silicon diselenide (SiSe2)
Band gap: 2.4 eV

LaSi10
Band gap: 0 eV

Ca2Si5N8
Band gap: 4.96 eV

calcium magnesium silicide
Band gap: 0.26 eV

SrSi6N8
Band gap: 3.6 eV

Cu1.96Zn0.99Ge0.28Si0.74Se4
Band gap: 1.86 eV

magnesium silicide (Mg2Si)
Band gap: 0.78 eV

Ce2Re3Si5
Band gap: 0 eV

yttrium monosilicide
Band gap: 0 eV

ruthenium monosilicide (RuSi)
Band gap: 0.26 eV